| Crystal | Band-gap energy (eV) |
|---|---|
| ZrS₂ | 1.68 |
| Tl₂SnS₃ | 1.44 |
| Cu₂MnGeS₄ | 2.21 |
| SrCdGeS₄ | 2.6 |
| Na₂In₂GeS₆ | 3.17 |
| SnS1.76Se0.24 | 1.95 |
| CuLa₃GeS₇ | 2.57 |
| MgY₂S₄ | 2.38 |
| K₃Cu₃Th₂S₇ | 2.49 |
| Rb₂TiCu₂S₄ | 2.19 |